Laboratory data

V5S8 (C2/m, 293 K): Unit-cell volume (two formula units, 26 atoms) of FeV4S8, which is V5S8 with one V in five replaced by Fe, at 293 K; the volume itself, not a change by measurement -> value 421.43 Å^3